Table 4. Band gap of some solids
Material	Eg (eV)
Sr2GeGa2S6O	3.15
SrSnO3	4.16
Sr2NiTeO6	3.71
Sr2GaO3CuSe	1.86
SrNi2As2	0
Sr2MgMoO6	2.7
Sr2Mg(BO3)2	7.21
Ba0.75Sr1.25ZnWO6	3.58
SrAl12O19	7.6
SrGeO3 (Pm-3m)	2.7